CuPbAsS3 is a semiconductor whose forbidden gap is around 1.33 eV.

Take the forbidden gap of Cs4PbBr6 to be about 3.9 eV.